Laboratory data

According to lab measurements, LaLuO3 (Pnma, at an unstated temperature, on a single crystal) has an optical gap of 5.6 eV.

According to lab measurements, NdCrO3 (Pnma, at room temperature, from a Tauc plot of absorption, on a polycrystal) has an optical gap of 3.1 eV.

In the laboratory, Hg3AsSe4I (P63mc, taken as an indirect gap, at an unstated temperature, from a Tauc plot of absorption, on a single crystal) shows an optical gap of 2.13 eV.

According to lab measurements, WS2 (P63/mmc, few layer, 4 layers, tetralayer, photoluminescence, 300 K) has an optical gap of 1.49 eV.

In the laboratory, SnO2 (P42/mnm, film, rutile, UV-VIS transmission) shows an optical gap of 3.56 eV.

According to lab measurements, CsPbCO3F (P-6m2, at an unstated temperature, by UV-visible diffuse reflectance) has an optical gap of 4.15 eV.

According to lab measurements, Al0.64In0.13Ga0.23N (P63mc, spectroscopic ellipsometry, in the basal plane, 295 K) has an optical gap of 4.27 eV.

According to lab measurements, Gd1.9Tb0.1O2S (P-3m1, doped, hexagonal, UV-vis diffuse reflectance) has an optical gap of 3.93 eV.

According to lab measurements, K2Pb3C3O9F2 (P63/mmc, powder, UV-vis diffuse reflectance) has an optical gap of 4.32 eV.

In the laboratory, Sn0.8519Sb0.1481O2 (P42/mnm, nanostructure, Tauc plot of the absorption of a dispersion in water) shows an optical gap of 4.25 eV.

In the laboratory, ZnCr2Se4 (Fd-3m, at room temperature, by optical measurement, on a single crystal) shows an optical gap of 1.28 eV.

According to lab measurements, Te2Mo (P63/mmc, film, 2 layers, room-temperature photoluminescence) has an optical gap of 1.07 eV.